Experimental results

When Mg0.15Zn0.85O (P63mc, optical absorption edge) is measured, the band gap is 3.54 eV.
When BaCd2P2 (P-3m1, extrapolated with Varshni's formula, for 0 K, by photoluminescence) is measured, the band gap is 1.51 eV.